Table 6. Band gap of some solids
Material	Eg (eV)
Zn3WN4	4.0
C16H24Br2Cl2CuN2	2.09
C4H10N2O4	5.1
Li3CaMnN3	1.19
MnAs3H4S6N	2.08
MnCN2	3.4
Sr(ZnN)2	1.6
Na2FeH4C5(N2O)3	2.45
BaZrN2	1.97
Ba3N	0